Ge12Pt4Th is metallic, so its band gap is 0 eV. What is the band gap of Rh3Th7? It has none, as it is a metal. Os3Th7 is a metal, with no band gap. SnSe0.8Te0.2 has a 0.6 eV band gap. PbTb2Te4 has a band gap of approximately 0.49 eV. The band gap in CdSe0.4Te0.6 amounts to about 1.4 eV.